{"formula": "MoS2 (P63/mmc, monolayer, monolayer MoS2)", "source": "measured", "in-plane stiffness [N/m]": 180}